The forbidden gap of Rb3Bi2Br9 is approximately 2.62 eV.

PbBiO2Br has a forbidden gap of 2.47 eV.

Take the forbidden gap of Cs2BiAgBr6 to be approximately 2.19 eV.

For Eu(MgBi)2, the forbidden gap is 0.3 eV.